Some typical values of the gap are 2.67 eV for CdGa₂S₂Se₂, 2.31 eV for LiGaTe₂, 2.65 eV for Zn0.51Ga0.49N0.49O0.51 and 3.26 eV for Zn₃GaInS₆.